Ag3AuSe2 is a semiconductor whose band gap is approximately 0.9 eV. Pb2Ge(SeO3)4 possesses a band gap of 4.1 eV.